Task: give the experimental result for Cl (Cmce, 22 K).
Answer: unit cell a = 6.145 Å, b = 4.395 Å, c = 8.154 Å, 27.53 Å³ per atom

Task: give the experimental result for Na0.75CoO2 (P63/mmc, hexagonal layered).
Answer: unit cell a = 2.834 Å, c = 10.94 Å